Experimental results

- RhTeCl (C2/m): unit cell (experimental) c = 6.653 Å
- ErMg (Pm-3m, powder): unit cell (experimental) a = 3.737 Å
- MgH12SO9 (R3): unit cell (experimental) a = 8.838 Å, c = 9.083 Å, 8.90 Å³ per atom
- RhSi (Pnma, powder): unit cell (experimental) c = 6.374 Å